Tl2GeS3 exhibits a gap of about 2.3 eV.

Tl2SiSe3 exhibits a gap of about 2.1 eV.

With a gap of 2.14 eV, TlSn2I5 is a semiconductor.

TlErP2Se6 exhibits a gap of 2.13 eV.

Tl0.9In0.9Sn0.1Se2 exhibits a gap of approximately 1.66 eV.

The conduction band of Tl4PbTe3 lies about 0.19 eV above its valence band.

It takes 1.4 eV to lift an electron across the gap of Cu2Tl2SnS4.

Thallium has a gap of 0 eV. It is a metal.

Tl4SnSe4 has a gap of around 1.5 eV.

Tl3Y has a gap of 0 eV. It is a metal.